Measurements on UO2 (Fm-3m) yield an electronic permittivity of 5.1. Measurements on ZnCu2SnS4 (I-4) yield an electronic permittivity of 7. Measurements on NaBr (Fm-3m) yield an electronic permittivity of 2.6. Measurements on SiC (F-43m) yield an electronic permittivity of 6.52. Measurements on InSb (F-43m, 300 K) yield an electronic permittivity of 15.68. Measurements on GaN (F-43m, film) yield an electronic permittivity of 5.31. By experiment, one obtains for Sr2Cu(ClO)2 (I4/mmm) an electronic permittivity of 3.8. Measurements on Fe2Mo3O8 (P63mc, hexagonal polar, along c, 5 K) yield an electronic permittivity of 5.8.